Ti2Te2P has a band gap of 0 eV. It is a metal.

For Ce2TeO2, $E_g$ = 2.1 eV.

The band gap in CoTeO4 amounts to 2.42 eV.

The accepted value for the band gap of Ga2SeTe2 is about 1.27 eV.

Cd0.2595Hg0.7405Te is known to have a band gap of about 0.16 eV.

Mo6Te8 is a metallic conductor, and has no band gap.

Pr2TeO6 is a wide-gap material whose band gap is around 3.7 eV.

$E_g$(CsZnPrTe3) = 2.12 eV.

MnCdTe2 is a semiconductor whose band gap is about 2.1 eV.

Rh2Te has no band gap: it is a metal.